How wide is the bandgap in CaTe? It's around 4.1 eV. Take the bandgap of La2CaB10O19 to be 8.3 eV. Ca is a metallic conductor, and has no bandgap. For Ca6Sb0.94Bi1.06N2, the bandgap is approximately 1.1 eV. For Ca2InSbO6, Eg = 4.5 eV. CaI2 is an insulator whose bandgap is about 6.0 eV. Ca3N2 is known to have a bandgap of approximately 1.55 eV. The bandgap is 6.05 eV in Na2Ca2(CO3)3, against 3.5 eV in CaTiO3. What is the bandgap of CaPd2Bi2? It has none, as it is a metal.